| Crystal | Band gap (eV) |
|---|---|
| CePtSi | 0 |
| GeLaPt | 0 |
| NdPt₃Si | 0 |
| SrPt₂ | 0 |